Laboratory data

GaN (F-43m, film): Approximate nominal Sc fraction x at which ScxGa1-xN films grown on MgO(001) cross over from zinc-blende (lower x) to rock-salt (higher x), inferred from five films at steps of 0.25 in x | measured | value 0.5 Sc fraction of cation sites